Table 9. Forbidden gap of some solids
Material	Eg (eV)
TlSn2I5	2.14
TlPb2Br3I2	2.53